Some typical values of the band gap are 1.32 eV for CrAg(PS3)2 and 1.73 eV for Ag2SrGeS4.